Cu2GeS0.6Se2.4's forbidden gap is about 1.07 eV. Cu₃ScS₃ exhibits a forbidden gap of about 1.86 eV. The forbidden gap in Rb₂InP₂S₇ amounts to about 3.23 eV. The forbidden gap in K₂Na₂Sn₃S₈ amounts to 2.38 eV.